Values from experiment

| composition | elastic constant C44 [GPa], experimental |
|---|---|
| Ti0.706V0.294 (Im-3m, 298 K) | 39.66 |
| Fe80.49Ga19.5N0.01 (Im-3m) | 125.7 |
| MgO (Fm-3m, rocksalt) | 155.7 |
| HgCl (I4/mmm) | 8.55 |
| Sb (R-3m, 295 K) | 39.5 |
| SiO2 (P3221, 296 K) | 58.22 |
| Mn2.43Fe0.47Ca0.12Al1.98Si3O12 (Ia-3d, 298 K) | 93.6 |
| CuCl (F-43m, 300 K) | 13.6 |
| PbTe (Fm-3m, 300 K) | 13.2 |
| Ge (Fd-3m, at room temperature, by ultrasonic waves, on a single crystal) | 67.1 |
| CaMg2 (P63/mmc) | 19.3 |
| KTaO3 (Pm-3m, at room temperature) | 109 |
| Ca(HO)2 (P-3m1) | 12 |
| TiSe2 (P-3m1) | 14.3 |
| MgAg (Pm-3m, 300 K) | 47.55 |
| Ho (P63/mmc, 295 K) | 25.9 |
| SiC (F-43m) | 236 |
| NiO (Fm-3m, 300 K) | 109.5 |
| Fe0.65Ni0.35 (Fm-3m, 4 K) | 100.6 |
| InAs (F-43m, 293 K) | 39.5 |
| Sn (Fd-3m) | 36.2 |
| In4Se3 (Pnnm) | 26.6 |
| CaO (Fm-3m) | 81 |
| Pd (Fm-3m, 300 K) | 71.73 |